| Crystal | Eg (eV) |
|---|---|
| Bi₄Ge₃O₁₂ | 4.1 |
| RbZn₂BO₃Cl₂ | 6.26 |
| CsTaWO₆ | 3.5 |
| AgLu(MoO₄)₂ | 3.08 |
| NdZnAsO | 1.9 |
| Y₃Al₅O₁₂ | 6.5 |